Cs2Sn0.25Ti0.75Br6 has a 1.81 eV energy gap.

TiGe₂ is a metal, with no energy gap.